Sn₄Se₃S and Eu₃Ag₂Ge₂Se₈ have band gaps of 0.94 and 2.0 eV, respectively. Take the band gap of Ga0.997B0.003Se to be 1.96 eV. The band gap of NdSe is 0 eV, as it is metallic. HfS1.6Se0.4 is a semiconductor whose band gap is 1.73 eV. CdGa₂Se₄ exhibits a band gap of 2.43 eV.